Reported measurements

By experiment, one obtains for LuPaO4 (Fm-3m) a unit cell of a = 5.322 Å.

By experiment, one obtains for Ta (P-4, 120 K) a unit cell of a = 10.181 Å, c = 5.295 Å, 18.30 Å³ per atom.

By experiment, one obtains for RbInMo2O8 (Pnma) a unit cell of a = 15.1 Å, b = 5.858 Å, c = 8.89 Å, 16.38 Å³ per atom.

Measurements on Mn0.2Zn0.8TiO3 (R-3) yield a unit cell of a = 5.088 Å, c = 13.994 Å.

Measurements on Ca2Ru0.9Ti0.1O4 (Pbca, doped, orthorhombic, insulating, 300 K) yield a unit cell of c = 11.954 Å.

Measurements on TaCu3Te4 (P-43m) yield a unit cell of a = 5.93 Å.

By experiment, one obtains for Pb2Bi2Te5 (P-3m1) a unit cell of a = 4.42 Å, c = 17.86 Å.

By experiment, one obtains for Nd3CoGe2 (Pnma, polycrystal, 300 K) a unit cell of a = 11.856 Å, b = 4.27 Å, c = 11.36 Å.

By experiment, one obtains for LiSi2BO6 (P21) a unit cell of 11.12 Å³ per atom.

By experiment, one obtains for KSi2P3 (C2/c, 296 K) a unit cell of 22.44 Å³ per atom.

Measurements on Ba0.99Pb0.01SO4 (Pnma) yield a unit cell of a = 8.884 Å, b = 5.457 Å, c = 7.157 Å.

By experiment, one obtains for C8H6BrN (P-1, 296 K) a unit cell of a = 7.517 Å, b = 7.838 Å, c = 7.943 Å.

By experiment, one obtains for Ce(Sb3Ru)4 (Im-3) a unit cell of a = 9.272 Å.

Measurements on MnCN10H6 (P21/c, 290 K) yield a unit cell of 11.38 Å³ per atom.

Measurements on Li0.016Ni0.984O (Fm-3m) yield a unit cell of a = 4.169 Å.

By experiment, one obtains for CrPb2F7 (P21/c, 293 K) a unit cell of 14.65 Å³ per atom.

Measurements on Bi1.5Sb0.5YO4Cl (P4/mmm) yield a unit cell of a = 3.834 Å, c = 8.851 Å.

Measurements on LiAlO2 (P41212, 298 K) yield a unit cell of a = 5.168 Å, c = 6.256 Å.

By experiment, one obtains for Nb3NiS6 (P6322) a unit cell of a = 5.768 Å, c = 11.886 Å, 17.12 Å³ per atom.

By experiment, one obtains for La1.9Eu0.1Zr2O7 (Fd-3m, nanostructure) a unit cell of a = 10.8 Å.

By experiment, one obtains for NaH0.95F0.05 (Fm-3m, 300 K) a unit cell of a = 4.864 Å.

Measurements on TiFe2O5 (Cmcm) yield a unit cell of a = 3.725 Å, b = 9.79 Å, c = 9.93 Å, 11.32 Å³ per atom.

By experiment, one obtains for KAs4BrO6 (P6/mmm) a unit cell of a = 5.26 Å, c = 8.97 Å, 17.91 Å³ per atom.

Measurements on In0.8Pd2.36Cu0.84 (I4/mmm) yield a unit cell of a = 4.117 Å, c = 7.104 Å.